Strontium orthoplumbate (Sr₂PbO₄) exhibits a band gap of approximately 1.75 eV. Tl₄PbTe₃ is known to have a band gap of 0.19 eV. What is the band gap of CsPbBr2.7Cl0.3? It is around 2.36 eV. E_g(red lead) = 2.14 eV.